{"formula": "CaMoO4 (I41/a, roughly, to a monoclinic fergusonite-type structure, by Raman spectroscopy and optical absorption, on a single crystal)", "source": "experimental", "transition pressure [GPa]": 15}
{"formula": "PbZrO3 (Pbam, by x-ray diffraction and Raman spectroscopy, on a powder, to another orthorhombic phase)", "source": "experimental", "transition pressure [GPa]": 2.3}
{"formula": "BaH2 (Pnma, roughly, to the hexagonal Ni₂In type, at room temperature)", "source": "experimental", "transition pressure [GPa]": 2.5}
{"formula": "Li (Im-3m, roughly, to the fcc structure, by x-ray diffraction, on lithium with a little dissolved palladium)", "source": "experimental", "transition pressure [GPa]": 7.5}
{"formula": "FeAl2O4 (Fd-3m, roughly, to a tetragonal phase, at room temperature, by x-ray diffraction, on a powder)", "source": "experimental", "transition pressure [GPa]": 18}